Some typical values of the band gap are 0.88 eV for Cu3YSe3, 0 eV for YbCuGe, 1.0 eV for Cs4CuSb2Cl12, 0 eV for CuGe2Hf, 1.07 eV for Cu2GeS0.6Se2.4, 1.32 eV for Ba3In2Cu2Se2O5, 1.4 eV for CsCu5Se3, 3.89 eV for CsCu2Br3, 1.5 eV for Cu3LuS3 and 3.17 eV for Ti0.995Cu0.005O2.